## CeIn7Pt2 (I4/mmm, polycrystal)
Lab-measured results
unit cell: a = 4.602 Å, c = 21.601 Å

## KLiMn2Si4O12 (C2/m)
Lab-measured results
unit cell: 11.74 Å³ per atom

## Li2CuW2O8 (P-1)
Lab-measured results
unit cell: 10.64 Å³ per atom

## C18H11 (C2/c, 273 K)
Lab-measured results
unit cell: 9.75 Å³ per atom

## Ti3Si0.67Al0.33C2 (P63/mmc)
Lab-measured results
unit cell: a = 3.071 Å, c = 17.859 Å

## RbLuSe2 (R-3m, 153 K)
Lab-measured results
unit cell: a = 4.129 Å, c = 23.614 Å

## H4C5NClO (Fdd2, 100 K)
Lab-measured results
unit cell: a = 23.102 Å, b = 25.176 Å, c = 3.736 Å, 11.32 Å³ per atom

## CaCu2Sn2 (C2/m)
Lab-measured results
unit cell: a = 10.943 Å, b = 4.222 Å, c = 4.834 Å

## EuGa4 (I4/mmm)
Lab-measured results
unit cell: a = 4.42 Å, c = 10.72 Å, 20.94 Å³ per atom

## KCuMnS2 (I4/mmm, 6 K)
Lab-measured results
unit cell: a = 3.941 Å, c = 13.215 Å

## Y0.98LuBi0.02V2O8 (I41/amd)
Lab-measured results
unit cell: a = 7.069 Å, c = 6.26 Å

## Ho26Ru8In9 (P4/mbm, polycrystal)
Lab-measured results
unit cell: c = 15.937 Å

## C5H5NO (P21/c, 150 K)
Lab-measured results
unit cell: 9.93 Å³ per atom

## EuGa2As2 (P2/m, 100 K)
Lab-measured results
unit cell: a = 9.495 Å, b = 4.029 Å, c = 12.424 Å

## ZnH4C4O4 (C2/c, 125 K)
Lab-measured results
unit cell: 10.05 Å³ per atom

## LaMnSi2 (Cmcm, 293 K)
Lab-measured results
unit cell: a = 4.191 Å, b = 17.68 Å, c = 4.073 Å, 18.86 Å³ per atom